Ba2In2Si3O10S is characterized by a band gap of about 4.64 eV. BaMgF4 exhibits a band gap of 9.5 eV. E_g(Ba0.928Ca0.072Si2) = 1.17 eV. The band gap in Ba8Al2IrO14 amounts to about 0.7 eV. E_g(BaCd2P2) = 1.46 eV. BaBi2Nb2O9 (E_g = 3.3 eV) is a wide-gap material.